$E_g$(ZnTm2S4) = 3.6 eV. TmTe's band gap is 0.3 eV. TmNiSb exhibits a band gap of 0.26 eV. TmNi2B2C has a band gap of 0 eV. It is a metal. For LaTmS3, $E_g$ = 1.6 eV. TmCrO3 exhibits a band gap of 3.29 eV. B4Rh4Tm has a band gap of 0 eV. It is a metal. The band gap of AuTl2 is 0 eV, as it is metallic. With a band gap of 3.2 eV, TlCl is a wide-gap material. Tl2SnTe5 has a band gap of approximately 0.25 eV.